Table 3. Gap of some solids
Material	$E_g$ (eV)
Ce₅Si₃	0
CeSb	0
CeSi₂	0
Ce₇Ni₃	0
CeNbO₄	3.25
CeSn₃	0
CeMg	0
CeAlPd	0
CeOs₂	0
CeRh₂	0